Table 8. Gap of some solids
Material	E_g (eV)
PdSn₂	0
UPd₂Ga	0
YbPd	0
YbPdCu₄	0
LuPd₂Sn	0
Cu₃Pd	0